Band-gap energy
- Cu2ZnSn0.3Ge0.7S4: 1.98 eV
- CdSnAs2: 0.26 eV
- KSnAs: 0.65 eV
- LiSn: 0 eV
- AuSn2: 0 eV
- Cu2CdSnSe4: 0.94 eV